| Compound | Eg (eV) |
|---|---|
| Tl2Hg3Te4 | 0.9 |
| TlSe | 0.74 |
| TlInS2 | 2.2 |
| TlTaS3 | 0.78 |